Si₆O₃H₆ has a wider bandgap (2.6 eV) than NaV₂O₅ (0.9 eV).

How wide is the bandgap in YFeO₃? It's about 2.6 eV.

The bandgap in CuAlGaO₄ amounts to 1.87 eV.